## La4Ni3O8 (I4/mmm, tetragonal trilayer T'-type reduced Ruddlesden-Popper)
Experimental results
magnetic order: antiferromagnetic

## DyB2C2 (P4/mbm, at low temperature)
Experimental results
magnetic order: antiferromagnetic

## TbRu4P12 (Im-3, of the Tb moments, at 4.2 K, by magnetic susceptibility and magnetisation, on a polycrystal, for Tb)
Experimental results
magnetic order: antiferromagnetic

## VI2 (P-3m1, by neutron diffraction, on a powder, at low temperature)
Experimental results
magnetic order: antiferromagnetic

## CsEuBr3 (Pnma, by magnetic susceptibility and heat capacity, on a polycrystal, at low temperature)
Experimental results
magnetic order: antiferromagnetic

## GaV4S8 (R3m, rhombohedral lacunar spinel)
Experimental results
magnetic order: ferromagnetic

## Ba2CoUO6 (Fm-3m, of the Co moments, by magnetic susceptibility and specific heat, on a polycrystal, at low temperature, for Co)
Experimental results
magnetic order: ferromagnetic

## EuPd2P2 (I4/mmm, at 2 K, by magnetisation measurements, on a single crystal)
Experimental results
magnetic order: antiferromagnetic

## NaRh2O4 (Pnma, down to 1.8 K, by magnetic susceptibility and specific heat, on a polycrystal)
Experimental results
magnetic order: none

## NaTiSi2O6 (P-1, with the spins paired in singlets, by magnetic susceptibility)
Experimental results
magnetic order: none

## Fe2GdSi2 (I4/mmm, of the Gd moments, by Mössbauer spectroscopy and magnetisation, at low temperature, for Gd)
Experimental results
magnetic order: antiferromagnetic

## CeAu2Bi (P63/mmc, hexagonal P63/mmc)
Experimental results
magnetic order: antiferromagnetic